The band gap of CaFeSeO (Pnma) is approximately 1.83 eV.

The band gap of dicalcium silicide (Ca₂Si) (0.9 eV) is narrower than that of ScCuCa0.05O2 (3.93 eV).

Calcium boride (CaB₆) exhibits a band gap of around 1.0 eV.